The band gap of Ba2As2S5 is around 2.02 eV.

TaPbS2 is metallic, so its band gap is 0 eV.

Nb3S4 is a metallic conductor, and has no band gap.

Li2SrGeS4 possesses a band gap of about 3.75 eV.

MgEr2S4 is a semiconductor. Its band gap is about 2.38 eV.

Tl2SnS3 possesses a band gap of approximately 1.44 eV.